Sr2TiO3F2's band gap is 3.36 eV. The band gap of Sm2CuO4 is 1.2 eV. Consider SmOCl, which has a band gap of about 4.74 eV. Ce2O3 is characterized by a band gap of approximately 2.4 eV. Consider WO3, which has a band gap of about 2.7 eV. For NaBrO3, E_g = 4.85 eV. Take the band gap of BiCuSO to be 1.07 eV. The accepted value for the band gap of La5Cu6.33O4S7 is around 2.0 eV. CaBi4Ti4O15 has a band gap of 3.36 eV. BaIn2O4 is known to have a band gap of about 2.8 eV.